For Cd2GeO4, the band gap is 3.15 eV. Cd2NF possesses a band gap of approximately 2.48 eV. Cd0.9482Zn0.0518Te is a semiconductor whose band gap is 1.54 eV. CdIn2Se4 (α) has a 1.51 eV band gap. Eu(CdSb)2 is characterized by a band gap of 0.52 eV. Cd2P3I is characterized by a band gap of around 1.74 eV. Cs4Cd(BiCl6)2 is a wide-gap material with a band gap of approximately 3.2 eV. Cu2CdGeS0.8Se3.2 possesses a band gap of 1.45 eV. Cd0.56Mg0.44Se is a semiconductor. Its band gap is about 2.7 eV. The accepted value for the band gap of Cd2Ta2O7 is 3.35 eV.